YSi is a metal (Eg = 0 eV).

The band gap of Ba₂YInTe₅ is about 1.36 eV.